compound & method & value [meV/GPa] \\
\hline
ZnO (P63mc): Hydrostatic pressure coefficient dE/dP of the C gap (crystal-field split-off third valence band to conduction band, about 46 meV above the fundamental gap) of wurtzite ZnO; positive means it widens under compression & experiment & 26.8 \\
Al2GaN3 (P63mc, 295 K): Linear pressure coefficient dE/dP of the direct band gap (absorption edge) of a wurtzite Al0.6Ga0.4N epilayer on sapphire at 295 K, as measured against applied hydrostatic pressure with no correction for the substrate; positive means the gap (4.72 eV at ambient pressure) widens under compression & experiment & 37.2 \\
Ga2HgSe4 (I-4): High-pressure slope dEg/dP of the direct band gap of defect-chalcopyrite HgGa2Se4 under nominally hydrostatic compression (not biaxial strain), linear fit above 14 GPa, uncertainty 2 meV/GPa; negative means the gap narrows on further compression (data of Manjón et al. 2010) & experiment & -7 \\
Al0.2Ga0.8N (P63mc, wurtzite, 295 K): direct gap at Gamma, as measured on sapphire, uncorrected for substrate & experiment & 37.2 \\
NiWO4 (P2/c, powder): Slope dEg/dP of the fundamental band gap of wolframite NiWO4 under hydrostatic, not uniaxial, pressure; uncertainty 0.2 meV/GPa. Negative means the gap narrows on compression & experiment & -12 \\
Ag2CrO4 (Pnma, 295 K): pressure coefficient of the band gap & experiment & -30 \\
WS2 (P-6m2, film, 1 layer): Pressure coefficient dE/dP of the direct optical gap (photoluminescence peak) of monolayer WS2 on SiO2/Si, in the linear region of a hydrostatic run to 4 GPa; positive means the gap widens under pressure & experiment & 54 \\
InP (P63mc, nanostructure): Linear hydrostatic pressure coefficient of the B transition (conduction band to second valence band, just above the fundamental gap) of wurtzite InP, from room-temperature photoluminescence fitted as E0 + alpha*P + beta*P^2; positive means the energy rises under compression (uncertainty 0.5 meV/GPa) & experiment & 89.3 \\